| Crystal | E_g (eV) |
|---|---|
| Sr2Ni0.4Zn0.6TeO6 | 3.86 |
| Ba2YGaTe5 | 1.08 |